Li0.062Ni0.938O is a wide-gap material whose gap is 3.89 eV. Li2CuMo2O8 is a semiconductor. Its gap is around 1.54 eV. What is the gap of LiInO2? It is approximately 4.0 eV. The valence and conduction bands of LiNb0.94Ta0.06O3 are separated by 3.87 eV. Li3Sb (hexagonal) (E_g = 1.0 eV) is a semiconductor. Li2IrSi3 is a metallic conductor, and has no gap. Li2NiSn3S8 possesses a gap of 1.35 eV. Li2HfTeO6 is a wide-gap material whose gap is about 3.98 eV. The conduction band of Li2ZnSnSe4 lies about 2.0 eV above its valence band. The gap of LiMo6S8 is 0 eV, as it is metallic.